Measured properties

## ScN (Fm-3m, film): Slope of the direct zone-centre (Gamma) transition energy of rocksalt Sc1-xAlxN with Al fraction x, for x = 0 to 0.2 (3.80 eV at x = 0); positive means Al raises the energy
Measured results
value: 1.45 eV per unit x